Some typical values of the band-gap energy are 1.86 eV for Bi2BrIO2, 8.2 eV for MgBr2, 1.84 eV for SbSeBr, 2.47 eV for PbBiO2Br, 2.47 eV for Cs3Bi1.2Sb0.8Br9 and 2.42 eV for CsSnBrCl2.